{"formula": "Al0.385Ga0.615As (F-43m, photoluminescence at 12 K, 0 K)", "source": "measured", "band gap [eV]": 2.08}
{"formula": "NbO2 (I41/a, film, distorted rutile (tetragonal), spectroscopic ellipsometry and absorption spectroscopy, 300 K)", "source": "measured", "band gap [eV]": 0.76}
{"formula": "RbCuZrS3 (Cmcm, diffuse reflectance)", "source": "measured", "band gap [eV]": 1.44}
{"formula": "BiGaTeO6 (P312, UV-vis diffuse reflectance, 298 K)", "source": "measured", "band gap [eV]": 3.49}
{"formula": "MnCd4Te5 (F-43m, UV-visible-NIR absorption edge)", "source": "measured", "band gap [eV]": 1.72}
{"formula": "InSb (F-43m, zinc blende, infrared absorption (FTIR transmission), 300 K)", "source": "measured", "band gap [eV]": 0.17}
{"formula": "Ti0.965P0.068O1.967 (I41/amd, film, UV-vis transmission)", "source": "measured", "band gap [eV]": 3.28}
{"formula": "Ge0.81Sn0.19 (Fd-3m, band-to-band photoluminescence peak, 295 K)", "source": "measured", "band gap [eV]": 0.3}
{"formula": "RbPbCO3F (P-6m2, powder, diffuse reflectance absorption edge (Kubelka-Munk), 295 K)", "source": "measured", "band gap [eV]": 4.1}
{"formula": "BaCu2SnS4 (P3221, UV-vis diffuse reflectance)", "source": "measured", "band gap [eV]": 1.88}
{"formula": "Sr3Sc2Cu2S2O5 (I4/mmm, powder, diffuse reflectance)", "source": "measured", "band gap [eV]": 3.11}
{"formula": "Cu2ZnSnSe4 (I-4, film, kesterite, spectroscopic ellipsometry, 300 K)", "source": "measured", "band gap [eV]": 0.97}
{"formula": "Y2O2S (P-3m1)", "source": "measured", "band gap [eV]": 4.6}
{"formula": "Zn2SiO4 (R-3, film)", "source": "measured", "band gap [eV]": 5.5}
{"formula": "La2CoIrO6 (P21/c, thermal activation of resistivity)", "source": "measured", "band gap [eV]": 0.26}
{"formula": "Bi2Se3 (R-3m, layered, ambient-pressure phase, optical)", "source": "measured", "band gap [eV]": 0.16}